| composition | value [A], experimental |
|---|---|
| LaSi2Ru3 (P6/mmm, polycrystal): Lattice constant a of LaRu3Si2 indexed in the hexagonal cell doubled along c relative to P6/mmm (space group given as P63/m or P63); the value itself, not a change | 5.68 |
| CaIrO3 (Cmcm, powder): Lattice constant a (Cmcm) under 2.17 GPa at room temperature, down from 3.14341 Å at zero pressure | 3.1332 |
| ReO3 (Pm-3m, powder): Approximate lattice constant a of the hexagonal P6322 polymorph of ReO3, made from cubic Pm-3m ReO3 at high pressure and temperature, at room temperature and ambient pressure | 4.85 |
| In2O3 (Ia-3, nanostructure): Increase of the cubic lattice constant of In2O3 on doping with Ce at 11 at% of the cations, relative to undoped In2O3 made the same way (positive means expansion) | 0.05 |